How wide is the band gap in Cu₂EuGeS₄? It's 2.32 eV. The band gap of LiIn₂CuSe₄ is 1.5 eV. The conduction band of Li₃CuO₃ lies 0.88 eV above its valence band. BaCeCuS₃ has a 1.8 eV band gap. BaCuSF (E_g = 3.2 eV) is a wide-gap material. Consider BaGdCuSe₃, which has a band gap of 1.96 eV.